The accepted value for the band gap of Zn0.5Mg0.5Ga2O4 is 4.75 eV.

CaMgSi ($E_g$ = 0.26 eV) is a narrow-gap material.

Another example is MgTi2(PO5)2, with a band gap of 3.37 eV.

The band gap of MgDy2S4 is 2.38 eV.

Mg(SbO3)2 is characterized by a band gap of approximately 4.05 eV.

For Mg0.27Zn0.73O, the band gap is 3.92 eV.